Some typical values of the forbidden gap are 2.88 eV for CsPbBrCl2 and 8.7 eV for NaCl.